Experimental results

compound, source, unit cell
NbS2 (P63/mmc), experimental, "a = 3.33 Å, c = 11.95 Å"
"LiBH8N2 (Cc, 298 K)", experimental, 8.6 Å³ per atom
V4O9 (Pnma), experimental, "a = 17.93 Å, b = 3.63 Å, c = 9.4 Å, 11.8 Å³ per atom"
CoPt3 (Fm-3m), experimental, a = 3.86 Å